CdCNi3 has no bandgap: it is a metal. C8Cs is a metallic conductor, and has no bandgap. MgNi3C is a metallic conductor, and has no bandgap. Take the bandgap of C5H6IN3O2 to be about 2.53 eV. U2PtC2 is a metallic conductor, and has no bandgap. Take the bandgap of Hg(CNO)2 to be about 4.4 eV. The conduction band of CF0.5 lies 2.2 eV above its valence band. How wide is the bandgap in C22H14 (P-1)? It's approximately 1.78 eV. The bandgap of Ta2C is 0 eV, as it is metallic. CeB2Rh2C is metallic, so its bandgap is 0 eV.